Laboratory data

- Sr2IrO4 (I41/acd, to an orthorhombic Pbca phase, at 300 K, by synchrotron x-ray diffraction, on a powder): transition pressure (experimental) 40.6 GPa
- Hf (P63/mmc, to the hexagonal omega phase, at room temperature, by x-ray diffraction): transition pressure (experimental) 50.6 GPa